Experimental results

## Cu2O (Pn-3m, film, cuprite, 300 K)
Measured results
band gap: 2.1 eV

## Cd0.96Cu0.04S (P63mc, film, UV-visible absorption)
Measured results
band gap: 2.3 eV

## AlAs0.56Sb0.44 (F-43m, photoresponse edge, 295 K)
Measured results
band gap: 1.6 eV

## CaSnO3 (Pnma, powder, diffuse reflectance)
Measured results
band gap: 4.4 eV